With a band gap of 2.25 eV, Al0.25Ga0.25In0.5P is a semiconductor. NaSnP is known to have a band gap of about 0.95 eV.